Table 8. Band gap of some solids
Material	Eg (eV)
FeTa₃S₆	0
Ce₆Si₄S₁₇	2.56
Pd₁₆S₇	0
bismuth trisulfide	1.3
GeS0.15Se0.85	1.21
LaSO	2.56
Nb₂₁S₈	0
Na₆Cd₇S₁₀	2.62
Ag₂S (monoclinic)	1.0
ZnCaOS	3.7